Measured properties

Experiment gives Tm0.5Dy0.5Al2 (Fd-3m) a unit cell of a = 7.811 Å.
Experiments find that YbRh1.57Co0.43Si2 (I4/mmm) has a unit cell of a = 3.984 Å, c = 9.816 Å.
Experiments find that Cu3Sn (Pmmn) has a unit cell of a = 4.32 Å, b = 5.49 Å, c = 4.74 Å, 14.05 Å³ per atom.
Experiments find that C4H8P3O2N3Cl4 (Cc, 120 K) has a unit cell of 13.67 Å³ per atom.
Experiment gives CrP (Pnma) a unit cell of a = 5.36 Å, b = 3.11 Å, c = 6.02 Å.
Experiment gives La2C2N4O (C2/c) a unit cell of a = 13.53 Å, b = 6.25 Å, c = 6.102 Å.
Experiments find that C14H18CoN2O5 (P1, 296 K) has a unit cell of 10.63 Å³ per atom.
Experiments find that FeNi (Fm-3m) has a unit cell of a = 3.576 Å.
Experiment gives Ni3Bi2Se2 (C2/m) a unit cell of 19.37 Å³ per atom.
Experiments find that PbC7I3 (Pnma, 300 K) has a unit cell of a = 8.054 Å, b = 11.187 Å, c = 14.719 Å, 30.14 Å³ per atom.
Experiments find that MgP2H16O10 (P42/nmc, 295 K) has a unit cell of a = 7.219 Å, c = 10.464 Å, 9.40 Å³ per atom.
Experiment gives PbMoO4 (I41/a, powder) a unit cell of a = 5.436 Å, c = 12.111 Å.
Experiment gives Mo8P5 (Pm) a unit cell of 14.29 Å³ per atom.
Experiments find that Pb4Fe3O8Br (P4/mmm, powder, 295 K) has a unit cell of a = 3.924 Å, c = 15.569 Å.
Experiment gives UP2Pb2O10 (P-1) a unit cell of 15.35 Å³ per atom.
Experiment gives CeZnSbO (P4/nmm, powder, 293 K) a unit cell of c = 9.487 Å.
Experiment gives Lu2Mn2O7 (Fd-3m) a unit cell of a = 9.814 Å.
Experiment gives CaAl2Si2H4O10 (Cmcm) a unit cell of a = 5.854 Å, b = 8.797 Å, c = 13.139 Å, 8.90 Å³ per atom.
Experiments find that CoCr0.4Fe1.6O4 (Fd-3m) has a unit cell of a = 8.408 Å.
Experiment gives Mo4O11.2F0.8 (Cmcm, powder, orthorhombic MoO2.8F0.2, Cmcm setting) a unit cell of a = 3.887 Å, b = 14.06 Å, c = 3.717 Å.
Experiment gives La2MgCu2 (P4/mbm) a unit cell of a = 7.921 Å, c = 3.963 Å, 24.86 Å³ per atom.
Experiments find that TlYbS2 (R-3m, powder, trigonal alpha-NaFeO2 type) has a unit cell of a = 3.935 Å, c = 22.47 Å.
Experiments find that CdCu2SiS4 (Pmn21) has a unit cell of a = 7.6 Å, b = 6.48 Å, c = 6.25 Å, 19.24 Å³ per atom.
Experiments find that NdFe3(BO3)4 (R32, trigonal huntite-type, hexagonal setting) has a unit cell of a = 9.594 Å, c = 7.603 Å.
Experiments find that PH13C6O3 (P21/m, 203 K) has a unit cell of 8.77 Å³ per atom.
Experiment gives H11C5N3Cl2 (P21, 150 K) a unit cell of 10.08 Å³ per atom.
Experiments find that AgIrF6 (Ia-3) has a unit cell of a = 9.704 Å.
Experiment gives CrI3 (C2/m) a unit cell of b = 11.856 Å, c = 6.966 Å.
Experiments find that CuCrO2 (R-3m, 3-layer polytype, powder) has a unit cell of a = 2.97 Å, c = 17.09 Å.
Experiment gives RbLuSe2 (R-3m, 153 K) a unit cell of a = 4.129 Å, c = 23.614 Å, 29.06 Å³ per atom.
Experiment gives C3H2 (P-1, 123 K) a unit cell of 9.95 Å³ per atom.
Experiment gives NaAlF4 (Cmcm, 293 K) a unit cell of a = 3.612 Å, b = 14.952 Å, c = 5.269 Å, 11.86 Å³ per atom.